Values from experiment

formula & method & unit cell \\
\hline
HfRuGe (P-62m) & experiment & a = 6.71 Å, c = 3.73 Å \\
Gd2Te4SO14 (P-1, 100 K) & experiment & 14.4 Å³ per atom \\
H2C2IF3 (I41/a, 100 K) & experiment & a = 20.22 Å, c = 4.74 Å, 15.1 Å³ per atom \\
MnFe4Si3 (P63/mcm, powder, 300 K) & experiment & a = 6.81 Å, c = 4.73 Å \\
NdMnO3 (Pnma, powder, orthorhombic perovskite (O'), Pbnm setting, 300 K) & experiment & a = 5.43 Å, b = 5.84 Å \\
KMn3Ge2O9 (P63/mmc, hexagonal, kagome lattice of Mn3+) & experiment & a = 5.83 Å, c = 13.71 Å \\
SiO2 (Cm, 298 K) & experiment & 18.4 Å³ per atom \\
YbAgO2 (R-3m, powder) & experiment & a = 3.44 Å, c = 18.59 Å \\